Reported measurements

compound	unit cell (experimental)
Ba4Eu4Zn3PtO15 (P63mc)	a = 11.654 Å, c = 6.778 Å, 14.76 Å³ per atom
HgO (Pnma)	a = 6.612 Å, b = 5.52 Å, c = 3.521 Å